Measured properties

| composition | unit cell, experimental |
|---|---|
| Ga4Bi2O9 (Pnma, 293 K) | a = 8.107 Å, b = 11.393 Å, c = 6.705 Å, 10.32 Å³ per atom |
| Zr0.5Nb0.5Ni2Ga (Fm-3m, 300 K) | a = 5.99 Å |